Reported measurements

According to lab measurements, C9H2Cl2N2S2 (P-1, 93 K) has a unit cell of 13.47 Å³ per atom. According to lab measurements, C16H6Cl8CrN2O4 (P-1, 296 K) has a unit cell of 14.92 Å³ per atom.